The band gap of InPb is 0 eV, as it is metallic. The valence and conduction bands of In0.7Ga0.3As are separated by 0.58 eV. How wide is the band gap in lithium indium oxide? It's approximately 4.0 eV. Al0.66In1.34Se3 exhibits a band gap of around 2.2 eV. The band gap in Ga1.04In0.96P2 amounts to 1.9 eV. The band gap in indium monotelluride amounts to around 0.22 eV. What is the band gap of Bi3In5? It has none, as it is a metal. The band gap in SmInO3 amounts to 4.12 eV. Ga0.51In0.49P is a semiconductor with a band gap of around 1.9 eV. The band gap of lithium selenoindate is around 2.86 eV.